Band gap
- tricalcium dinitride: 1.55 eV
- Al5C3N: 2.2 eV
- Li0.2Zn0.8Ge1.2Ga0.8N3: 3.16 eV
- trithorium tetranitride: 1.7 eV